Ga₄B₂O₉
Forbidden gap: 4.46 eV

NaMnPO₄
Forbidden gap: 5.18 eV